- SnTe (Fm-3m, powder, 297.6 K): Bi content at which the cubic lattice constant of Bi-doped SnTe is smallest, among samples with 0, 1.0, 1.5 and 2.0 at.% Bi: the lattice shrinks up to this content (ascribed to compensating Sn vacancies) and expands beyond it: value (measured) 1.5 at.% Bi